{"formula": "PbSe (Fm-3m, film, 77 K): Uniaxial deformation potential Du of the L-point band gap (conduction minus valence band) under biaxial (111) strain, per unit strain. Gap of the [111] valley minus gap of the oblique valleys = (8/9)*Du*(e_normal - e_inplane), tensile strain positive; negative Du means in-plane tension leaves the oblique valleys with the smaller gap", "source": "experimental", "value [eV]": -0.6}